Zinc silicate (Zn2SiO4) has a bandgap of 5.4 eV.

The valence and conduction bands of YZnAsO are separated by approximately 1.9 eV.